Laboratory data

EuCo1.2Ni0.8P2 (I4/mmm) by measurement -> unit cell a = 3.908 Å, c = 9.707 Å
Ni3Sn (P63/mmc) by measurement -> unit cell a = 5.275 Å, c = 4.234 Å, 12.75 Å³ per atom
YNiCo3Si (P6/mmm, hexagonal CaCu5-type, 300 K) by measurement -> unit cell a = 4.919 Å, c = 3.951 Å
PbC6O3N4H6 (P-1, 150 K) by measurement -> unit cell 10.57 Å³ per atom